Cr3Si has no gap: it is a metal. Na2Cr3As3 is metallic, so its gap is 0 eV. For Cr3C2, the gap is zero. CrSBr has a 1.5 eV gap. It takes approximately 2.36 eV to lift an electron across the gap of Sr2CrNbO6. The gap of CdCr2Se4 is 1.3 eV.